RbSb has a band gap of approximately 0.88 eV. With a band gap of approximately 1.62 eV, RbTb2CuSe4 is a semiconductor. RbGeBr3 is a semiconductor. Its band gap is about 2.74 eV. The band gap of RbWTaO6 is approximately 3.8 eV.